Table 1. Energy gap of some solids
Material	$E_g$ (eV)
Zr₃Al	0
zirconium diiodide (ZrI₂)	0.1
zirconium disulfide	1.68
Sb₂Zr₃	0
bismuth zirconate	2.27
CsZr0.5W1.5O6	3.5